Laboratory data

Researchers measured Ag2C6O5N3H17S2 (P21, 173 K) and found that its unit cell is 9.75 Å³ per atom.
When AlPO4 (Iba2, 100 K) is measured, the unit cell is a = 14.797 Å, b = 27.525 Å, c = 8.325 Å, 17.66 Å³ per atom.
Researchers measured TaFeGe (Pnma) and found that its unit cell is a = 6.241 Å, b = 3.781 Å, c = 7.253 Å.
When Zn4B6O13 (I-43m, 260 K) is measured, the unit cell is a = 7.475 Å, 9.08 Å³ per atom.
Researchers measured ScMnGe (P-62m) and found that its unit cell is c = 3.946 Å.
Researchers measured Na (Im-3m, 293 K) and found that its unit cell is a = 4.291 Å, 39.49 Å³ per atom.
Researchers measured NdBi2IO4 (P4/mmm) and found that its unit cell is a = 3.96 Å, c = 9.611 Å, 18.84 Å³ per atom.
When CdH4S2O5 (P21/c, 293 K) is measured, the unit cell is 11.69 Å³ per atom.